{"formula": "Sn2SbS2I3 (Cmcm)", "source": "measured", "melting point [K]": 688}
{"formula": "CePt3Si (P4mm)", "source": "measured", "melting point [K]": 1663}
{"formula": "NiSi (Pnma, polycrystal)", "source": "measured", "melting point [K]": 1251}
{"formula": "Sn7Ru3 (Im-3m)", "source": "measured", "melting point [K]": 1530}
{"formula": "NiO (Fm-3m)", "source": "measured", "melting point [K]": 2263}
{"formula": "Ga2PbS4 (Fddd)", "source": "measured", "melting point [K]": 1163}
{"formula": "CeS (Fm-3m)", "source": "measured", "melting point [K]": 2723}
{"formula": "Lu2O3 (Ia-3)", "source": "measured", "melting point [K]": 2762}
{"formula": "Ti3Pt (Pm-3n, polycrystal)", "source": "measured", "melting point [K]": 1773}
{"formula": "BiBr3 (C2/m)", "source": "measured", "melting point [K]": 492.1}
{"formula": "C11H24 (Fmmm)", "source": "measured", "melting point [K]": 247.6}
{"formula": "GeS (Pnma)", "source": "measured", "melting point [K]": 931.1}
{"formula": "Al2Sc (Fd-3m)", "source": "measured", "melting point [K]": 1693}
{"formula": "Sm (Im-3m)", "source": "measured", "melting point [K]": 1347}
{"formula": "RbBr (Fm-3m)", "source": "measured", "melting point [K]": 967}
{"formula": "Sr (Im-3m)", "source": "measured", "melting point [K]": 1050}
{"formula": "Rb2Sn(AsS3)2 (P-3, powder)", "source": "measured", "melting point [K]": 755}
{"formula": "LiAl(SiO3)2 (P43212)", "source": "measured", "melting point [K]": 1696}
{"formula": "TiCo2Sn (Fm-3m)", "source": "measured", "melting point [K]": 1720}
{"formula": "BaTeO3 (P21/m, powder)", "source": "measured", "melting point [K]": 1270}
{"formula": "CsSnBr3 (Pm-3m)", "source": "measured", "melting point [K]": 723}
{"formula": "Pu2O3 (P-3m1)", "source": "measured", "melting point [K]": 2358}
{"formula": "MgTi2O5 (Cmcm)", "source": "measured", "melting point [K]": 1953}
{"formula": "SO2 (Aea2)", "source": "measured", "melting point [K]": 197.7}
{"formula": "WCl4O (I4)", "source": "measured", "melting point [K]": 484}
{"formula": "LiIn (Fd-3m)", "source": "measured", "melting point [K]": 903}
{"formula": "MoB (Cmcm, polycrystal)", "source": "measured", "melting point [K]": 2873}
{"formula": "Li2CO3 (C2/c)", "source": "measured", "melting point [K]": 996}
{"formula": "InCl (Cmcm)", "source": "measured", "melting point [K]": 498.1}
{"formula": "Re (P63/mmc)", "source": "measured", "melting point [K]": 3458}
{"formula": "SrVO3 (Pm-3m)", "source": "measured", "melting point [K]": 2333}
{"formula": "Na2WO4 (Fddd, powder)", "source": "measured", "melting point [K]": 964}